| Crystal | Band gap (eV) |
|---|---|
| Mn(SbO₂)₂ | 2.65 |
| MnCu₂GeSe₄ | 1.48 |